Bandgap
- Ga2S3: 2.84 eV
- Hg3S2Cl2: 2.56 eV
- SnS1.76Se0.24: 1.95 eV
- ThSO: 2.22 eV
- LaS1.86Se0.14: 2.5 eV
- Tl4GeS4: 2.1 eV